Band gap
- PrFe4P12: 0 eV
- Pt3Y7: 0 eV
- Rb2PtI6: 1.33 eV
- Pt3In2: 0 eV
- CePt5: 0 eV
- NdPt3Si: 0 eV